RuSb is a metal (Eg = 0 eV).

PbSbO₂Br exhibits a gap of 2.67 eV.

How wide is the gap in Sb₄Br₂O₅? It's 3.4 eV.

Ge₃₈Sb₈I₈ is a semiconductor whose gap is around 1.16 eV.

SbI₃(S₈)₃ possesses a gap of 2.52 eV.

The valence and conduction bands of aluminium antimonide are separated by about 1.6 eV.